AgIO4 is a semiconductor. Its band gap is 1.69 eV. Cs2TeBr4I2 is characterized by a band gap of 1.73 eV. The band gap in Sn2SbSe2I3 amounts to around 1.22 eV. Ho is a metal, with no band gap. HoNbO4 exhibits a band gap of approximately 4.93 eV. HoFe0.5Cr0.5O3 is known to have a band gap of 1.94 eV. Ho2S3 has a 2.58 eV band gap. The band gap of Ho2Al3Si2 is 0 eV, as it is metallic. HoMnO3 is a semiconductor. Its band gap is around 1.35 eV. For CsZnHoTe3, Eg = 2.12 eV.